Gap
- Tl7Sb2: 0 eV
- PdSbSe: 0 eV
- diantimony tritelluride (Sb2Te3): 0.3 eV
- TaFeSb: 0.53 eV
- K6Sb12O18(SbS3)2: 2.25 eV
- thallium antimony sulfide: 1.56 eV